Table 7. Bandgap of some solids
Material	Eg (eV)
ThBe13	0
NH4Be2BO3F2	8.12